InAs0.66P0.34 is a semiconductor whose band gap is 0.7 eV.

Manganese phosphorus trisulfide (MnPS3) possesses a band gap of 3.0 eV.